## CaMn2Bi2 (P-3m1, by neutron diffraction)
Lab-measured results
direction of the moments: in the basal plane

## SmAl3Pd2 (P6/mmm, at 1.7 K, from magnetisation curves, on a single crystal)
Lab-measured results
direction of the moments: along c

## RbFe(MoO4)2 (P-3)
Lab-measured results
direction of the moments: in the basal plane

## Fe3Sn (P63/mmc, at 2 K, by magnetometry, on a single crystal, only weakly favoured over other directions in the basal plane)
Lab-measured results
direction of the moments: along a

## Cs3CoCl5 (I4/mcm)
Lab-measured results
direction of the moments: along c

## Mn3N2 (I4/mmm, at room temperature, by neutron diffraction, on a powder)
Lab-measured results
direction of the moments: in the basal plane

## UAlIr (P-62m, at a low temperature, by neutron diffraction, on a single crystal)
Lab-measured results
direction of the moments: along c

## YFeO3 (Pnma)
Lab-measured results
direction of the moments: along the 5.3 Å axis

## RbNiF3 (P63/mmc, from magnetic data, on a single crystal)
Lab-measured results
direction of the moments: in the basal plane

## NdS (Fm-3m, at 4.2 K, by neutron diffraction)
Lab-measured results
direction of the moments: tilted by 24° from [111]

## EuMnAsF (P4/nmm, of the Mn moments, at 1.5 K, by neutron diffraction, on a powder, for Mn)
Lab-measured results
direction of the moments: along c

## CuCr2O4 (I41/amd, at 11 K, by neutron diffraction, on a powder)
Lab-measured results
direction of the moments: in the basal plane

## Gd(SiNi)2 (I4/mmm, of the Gd moments, with k = (0.207, 0, 0.903), at a low temperature, by neutron diffraction, for Gd)
Lab-measured results
direction of the moments: along [010]

## CoCr2O4 (Fd-3m, the direction of the net moment and the cones' axis, by neutron diffraction)
Lab-measured results
direction of the moments: along [001]

## InPdTb (P-62m, in a non-collinear structure, below 66 K, by neutron diffraction)
Lab-measured results
direction of the moments: in the basal plane

## BaFe2As2 (I4/mmm, along the orthorhombic phase's longer in-plane axis, at 5 K, by neutron diffraction, on a powder)
Lab-measured results
direction of the moments: in the basal plane

## Co4Ge7U3 (I4/mmm, by magnetisation measurements, on a single crystal)
Lab-measured results
direction of the moments: along c

## ScFe2 (P63/mmc, at room temperature, by x-ray diffraction, on a powder aligned in a magnetic field)
Lab-measured results
direction of the moments: along c

## FeF3 (R-3c)
Lab-measured results
direction of the moments: in the basal plane

## MgMnGe (P4/nmm, at 2 K, by neutron diffraction)
Lab-measured results
direction of the moments: in the basal plane

## LiMnAs (P4/nmm, at 1.6 K, by neutron diffraction, on a powder)
Lab-measured results
direction of the moments: along c

## Fe17N3Sm2 (R-3m)
Lab-measured results
direction of the moments: along c

## TbGa2 (P6/mmm, below 18.5 K, by magnetisation measurements, on a single crystal)
Lab-measured results
direction of the moments: in the basal plane

## SmPt2Si2 (P4/nmm, down to 1.8 K, by magnetic susceptibility, on a single crystal)
Lab-measured results
direction of the moments: along c

## UPd2Al3 (P6/mmm)
Lab-measured results
direction of the moments: in the basal plane

## Ir2NdSi2 (I4/mmm, by neutron diffraction)
Lab-measured results
direction of the moments: along c

## Mn5SiC (Cmc21, at 4 K, by neutron diffraction, on a powder)
Lab-measured results
direction of the moments: along the 7.63 Å axis

## Mn2Sb (P4/nmm, turning to c above about 240 K)
Lab-measured results
direction of the moments: in the basal plane

## SrFeAsF (P4/nmm, in the orthorhombic phase below 180 K, at 2 K, by neutron diffraction, on a powder)
Lab-measured results
direction of the moments: along [110]

## YbPd2Sn (Fm-3m, at a low temperature, by neutron diffraction, on a polycrystal)
Lab-measured results
direction of the moments: along [111]

## PuSb (Fm-3m, by neutron diffraction, on a single crystal)
Lab-measured results
direction of the moments: along [001]

## PdCrO2 (R-3m, in a 120° pattern, at 2 K, by neutron diffraction, on a single crystal)
Lab-measured results
direction of the moments: in a plane that contains c